Some typical values of the energy gap are 2.41 eV for Ba3ScInO5Cu2S2, 2.5 eV for C14H14N2O2, 3.8 eV for AgScO2, 1.07 eV for BiCuSO, 5.56 eV for BaZnBO3F and 0.87 eV for Ca3SiO.